The bandgap is 2.3 eV for CdSc2S4, 0.5 eV for Pu3S4, 2.06 eV for Na8Sn2(Ge2S6)2, 2.0 eV for CrPS4 (C2), 2.6 eV for Tl2SiS3, 2.1 eV for Na3VS4, 4.4 eV for CaS, 1.81 eV for BaZrS3, 1.82 eV for Ba2As1.25Sb0.75S5 and 1.86 eV for Ba2ThCu2S5.